With a bandgap of 4.93 eV, dysprosium niobate (DyNbO4) is a wide-gap material. The valence and conduction bands of copper(II) niobate (CuNb2O6) are separated by approximately 1.9 eV. Nb3Si has a bandgap of 0 eV. It is a metal. Triniobium octachloride (Nb3Cl8) has a bandgap of 1.12 eV. Consider Nb3Se5Cl7, which has a bandgap of 1.49 eV. What is the bandgap of Nb3O7F? It is about 3.39 eV. NbS3 (P21/m) possesses a bandgap of 0.38 eV. For gadolinium niobate, Eg = 4.93 eV. Na8Pb2(Ge2S6)2 is known to have a bandgap of approximately 2.43 eV. With a bandgap of around 3.42 eV, cesium sodium bismuth chloride (Cs2NaBiCl6) is a wide-gap material.